Experimental results

In the laboratory, NaYbF4 (P-6) shows a unit cell of a = 5.94 Å, c = 3.48 Å.
According to lab measurements, MgAu3 (Amm2) has a unit cell of a = 23.59 Å, b = 5.74 Å, c = 19.83 Å, 16.8 Å³ per atom.
According to lab measurements, KCu4AsS4 (P21, 293 K) has a unit cell of 19.6 Å³ per atom.
According to lab measurements, Cs2TeBr6 (Fm-3m, 293 K) has a unit cell of a = 10.92 Å.
In the laboratory, VFe0.90Sb (F-43m, 300 K) shows a unit cell of a = 5.83 Å.
According to lab measurements, BaGaBO3F2 (P63/m) has a unit cell of a = 4.91 Å, c = 9.62 Å.
In the laboratory, Y0.45Sc0.5Ni2 (Fd-3m, C15 cubic Laves (MgCu2 type)) shows a unit cell of a = 7.03 Å.
In the laboratory, K2CuPbN6O12 (Fm-3) shows a unit cell of a = 10.65 Å, 13.7 Å³ per atom.
According to lab measurements, Tm2Cu2O5 (Pna21) has a unit cell of a = 10.74 Å, b = 3.46 Å, c = 12.37 Å, 12.8 Å³ per atom.
In the laboratory, MnAlCu2 (Fm-3m) shows a unit cell of a = 5.95 Å.
In the laboratory, C5H13O3N3 (P-1, 120 K) shows a unit cell of 9.0 Å³ per atom.
According to lab measurements, WSe2 (P63/mmc, 2H) has a unit cell of c = 12.96 Å.
In the laboratory, TaPd3 (I4/mmm) shows a unit cell of a = 3.88 Å, c = 7.98 Å, 15.0 Å³ per atom.
According to lab measurements, CrTe0.9Sb0.1 (P63/mmc) has a unit cell of a = 3.99 Å, c = 6.14 Å.
According to lab measurements, C6H10INO2 (P-1, 293 K) has a unit cell of a = 6.17 Å, b = 6.76 Å, c = 11.76 Å.
According to lab measurements, Yb2O3 (Ia-3) has a unit cell of a = 10.43 Å, 14.2 Å³ per atom.
In the laboratory, C13H6N2S (P-1, 279 K) shows a unit cell of 11.7 Å³ per atom.
In the laboratory, HfAl1.28Zn1.72 (Pm-3m) shows a unit cell of a = 4.04 Å.
In the laboratory, Mn2InSbO6 (R-3, powder, corundum-related, Mg3TeO6 type, trigonal, hexagonal setting, 300 K) shows a unit cell of a = 8.93 Å, c = 10.71 Å.
According to lab measurements, C16H8Br8GaS4Se8 (C2/c, 293 K) has a unit cell of a = 38.51 Å, b = 7.21 Å, c = 13.08 Å.
In the laboratory, Ti3O (P312) shows a unit cell of a = 5.14 Å, c = 14.31 Å.
In the laboratory, Cu2PHO5 (P21/c, 120 K) shows a unit cell of 11.0 Å³ per atom.
In the laboratory, DyC3O5N9H2 (Fmm2, 296 K) shows a unit cell of a = 6.67 Å, b = 11.28 Å, c = 14.21 Å, 13.4 Å³ per atom.
According to lab measurements, CaSnO3 (Pnma) has a unit cell of a = 5.68 Å, b = 7.91 Å, c = 5.53 Å, 12.4 Å³ per atom.
According to lab measurements, Na2AgSb (Cmcm) has a unit cell of b = 7.9 Å.
According to lab measurements, TbP (Fm-3m, powder) has a unit cell of a = 5.69 Å.
In the laboratory, HCO2 (P21/c, 298 K) shows a unit cell of 9.8 Å³ per atom.
According to lab measurements, Ti3AlCN (P63/mmc) has a unit cell of a = 3.04 Å, c = 18.41 Å.
In the laboratory, SrSn2As2 (R-3m, powder, 295 K) shows a unit cell of a = 4.2 Å, c = 26.72 Å.
In the laboratory, LaNi3Mn2 (P6/mmm, 295 K) shows a unit cell of a = 5.19 Å, c = 4.14 Å.
According to lab measurements, NaAlSi2O6 (C2/c, 204 K) has a unit cell of 10.0 Å³ per atom.
In the laboratory, CeBiS2O (P4/nmm, 293 K) shows a unit cell of a = 4.02 Å, c = 13.57 Å.